Some typical values of the band-gap energy are 1.7 eV for trieuropium tetrasulfide (Eu3S4), 3.17 eV for Na2In2GeS6, 2.29 eV for Pb2.8SBr1.8I1.9, 2.0 eV for Pb7S2Br10, 2.53 eV for LaFS0.81Se0.19 and 1.65 eV for Ba3In2O5Cu2S1.5Se0.5.